How wide is the band gap in Cu2PbSiS4? It's about 1.69 eV.

Na6ZnS4 is a wide-gap material with a band gap of approximately 3.47 eV.

Another example is Li4CdSn2S7, with a band gap of 2.59 eV.

For ytterbium(III) sulfide (Yb2S3), Eg = 2.38 eV.

It takes 0.27 eV to lift an electron across the band gap of nickel disulphide.

ZnSc2S2.8Se1.2 possesses a band gap of around 1.83 eV.